Some typical values of the band gap are 3.8 eV for yttrium indium oxide, 4.12 eV for SmInO3, 0 eV for Co3In2S2, 1.35 eV for In2Se3 (R3m), 1.23 eV for AISe (AgInSe2) and 3.57 eV for lithium thioindate.